| Crystal | Band gap (eV) |
|---|---|
| MgSiP2 | 2.03 |
| CaAlSi | 0 |